Gap
- GaTe0.6Se0.4: 1.78 eV
- Cs₂ZnSn₃Se₈: 2.12 eV
- Tl₄GeSe₄: 1.6 eV
- silver chromium diselenide: 0.5 eV
- palladium diselenide (PdSe₂): 0.4 eV
- Hg0.316Cd0.684Se: 1.03 eV